The forbidden gap in ZnGa₂GeN₄ amounts to 3.02 eV.

$E_g$(Cu0.635Ga0.62Ge0.375S2) = 2.29 eV.

For Pb0.97Ge0.03Se, the forbidden gap is 0.25 eV.

Consider Ca₂Ge₇O₁₆, which has a forbidden gap of around 5.5 eV.

Rb₄GeP₄Se₁₂ exhibits a forbidden gap of around 2.0 eV.

Ca₃Ge₁₃Rh₄ is metallic, so its forbidden gap is 0 eV.

UFe₂Ge₂ is a metal, with no forbidden gap.

Take the forbidden gap of GeTe to be 0.7 eV.

It takes around 1.95 eV to lift an electron across the forbidden gap of Na₈Mn₂(Ge₂Se₆)₂.

The forbidden gap in CuLa₃GeSe₇ amounts to 2.0 eV.